Pd2Se
Band gap: 0 eV

palladium monoselenide
Band gap: 0.2 eV

BiPdTe
Band gap: 0 eV

yttrium palladium bismuthide (YPdBi)
Band gap: 0.1 eV